composition	value (experimental) [nm]
LiTaO3 (R3c): Wavelength of the optical absorption assigned to exciting an electron from the valence band up to the empty Fe3+ dopant level in Fe-doped congruent LiTaO3 (up to 0.08 wt% Fe); a vertical optical transition whose strength grows linearly with Fe3+ content	310
NaF (Fm-3m): Wavelength of the highest-energy of three ultraviolet absorption peaks reported for Ag+ impurity ions inside the band gap of NaF	202
TaGaO4 (P2/c, powder): Wavelength of the Cr3+ d-d emission peak, below the host gap, in GaTaO4 with 0.02 Cr per formula unit (Cr two thirds on the Ga site and one third on the Ta site in the Rietveld model)	835.89
LiNbO3 (R3c): Blue shift of the ultraviolet absorption edge of LiNbO3 on doping with 1 mol% Sc2O3, relative to undoped LiNbO3; positive means a move to shorter wavelength (higher energy)	10
BaGa4Se7 (Pc): Short-wavelength end of the range (430 to 750 nm) in which the optical absorption bands assigned to selenium vacancies peak, after 532 nm light below room temperature traps electrons at the vacancies (several inequivalent Se sites together, not resolved by site)	430
MgMoO4 (C2/m, 295 K): Peak wavelength of the higher-energy Cr3+ d-d absorption band (4A2 to 4T1, a transition within the dopant ion, not a band edge) in MgMoO4 with 0.48 at% Cr on Mg sites, at room temperature, light polarised along the Ng optical axis	493
NbRu (P4/mmm, 1148 K): Lattice constant a of the tetragonal (beta') phase of NbRu at 875 °C, just below its transition from the CsCl-type phase (one-formula-unit cell)	0.3106
ZrCu (Pm-3m): Lattice constant a at room temperature of the monoclinic P21/m (B19') martensite (4-atom cell, unique axis b) formed from CsCl-type CuZr (a = 0.3262 nm)	0.32823
CaF2 (Fm-3m): Wavelength of the longer-wavelength of the two main absorption bands that dilute Pb on Ca sites introduces inside the band gap of CaF2 (an impurity absorption band, tentatively assigned to lead centres, not the host's edge; Pb amount not stated)	202
Mo (Im-3m, film): In-plane lattice parameter a of the tetragonally distorted V layers in one single-crystal Mo/V(001) superlattice, with about 1/3 of the coherency strain relaxed (absolute value; layer thicknesses not stated in the abstract read)	0.305
TaGaO4 (P2/c, powder): Wavelength of the Cr3+ 4A2 to 4T2 excitation peak, a d-d transition below the host gap, in GaTaO4 with 0.6% of the Ga replaced by Cr (Cr assigned to the Ga site, not the Ta site), at room temperature	692
Fe3Si (Fm-3m, powder): Room-temperature bcc sub-cell parameter (half the cubic D03 lattice constant) of ordered Fe3Si(1-x)Ge(x) with all Si replaced by Ge (x = 1); it rises linearly with x from 0.2826 nm in Fe3Si	0.2882
MoSe2 (R3m, 3-layer polytype, film): In-plane lattice constant a of the NbSe2 layers (about 20% Mo by intermixing) in a (MoSe2)1/(NbSe2)1 superlattice, n = 1, whose non-epitaxial layers keep separate in-plane lattices	0.343
MgTiO3 (R-3, powder): Peak wavelength of the broad 4T2 to 4A2 emission band of the Cr3+ dopant (an internal d-d transition, not the band gap) in MgTiO3 with 0.001 Cr per formula unit	865
NaF (Fm-3m, 295 K): Peak wavelength of the ultraviolet absorption band that mercury doping adds inside the gap of NaF, assigned to isolated Hg2+ on the Na site, at room temperature	210
NaNbO3 (Pmc21, polycrystal): Wavelength of a sub-gap room-temperature photoluminescence hump in undoped P21ma NaNbO3 ceramic (optical gap 3.35 eV), which the authors attribute to native oxygen vacancies; vacancy amount, site and charge state not determined	610